Lithium ditungstate (Li₂W₂O₇) possesses a band gap of 4.03 eV.

The valence and conduction bands of lithium tungstate are separated by about 4.1 eV.

IrW₃ has a band gap of 0 eV. It is a metal.

Another example is CsLi0.2W1.8O6, with a band gap of 3.5 eV.

Strontium nickel tungstate (Sr₂NiWO₆) is known to have a band gap of 3.17 eV.

Another example is CsTi0.5W1.5O6, with a band gap of 3.5 eV.